For Gd2Cl3, $E_g$ = 0.85 eV. Consider Sr3Fe2Cl2O5, which has a gap of about 2.2 eV.